Some typical values of the bandgap are 5.01 eV for Be0.6Zn0.4O, 0 eV for Bi3Ni, 2.81 eV for Bi2InTaO7, 0.24 eV for Ge3Bi2Te6, 2.27 eV for Bi2Zr2O7, 2.23 eV for RbBiGeS4, 3.1 eV for Bi4Ti3O12, 0 eV for Bi3Rh, 0 eV for CaBi2 and 1.82 eV for Bi4O7.